The gap is 0 eV for manganese aluminum boride and 0 eV for Y₂AlGe₃.